CLYB
Band gap: 5.7 eV

Cs₂BiAgBr₆
Band gap: 2.19 eV

indium(I) bromide (InBr)
Band gap: 2.13 eV

CuAlBrCl₃
Band gap: 4.39 eV

Cs2NaLa0.995Ce0.005Br6
Band gap: 5.95 eV

Cs2SnI5.28Br0.72
Band gap: 1.29 eV